Tl2Sn(AsSe3)2 is known to have a bandgap of 1.08 eV. For CaTl3, the bandgap is zero. Another example is Tl3NbS4, with a bandgap of 2.58 eV. What is the bandgap of Tl2GeTe5? It is 0.17 eV.